Values from experiment

La2LiOsO6 (P21/c, from the magnetic susceptibility, on a polycrystal) by measurement -> Curie-Weiss temperature -154 K